LuPd3 is a metal, with no band gap.

LuOs3B2 is a metal (E_g = 0 eV).

LuBi has no band gap: it is a metal.

Lu0.5Yb0.5VO4 is a wide-gap material. Its band gap is 3.66 eV.